{"formula": "NbCr2 (Fd-3m, polycrystal): Concentration of vacancies (Cr and Nb sites together) in stoichiometric NbCr2 after 7 days at 1000 C and a water quench; zero within the accuracy of about 0.08%", "source": "measured", "value [% (vacancies per 100 atoms)]": 0.07}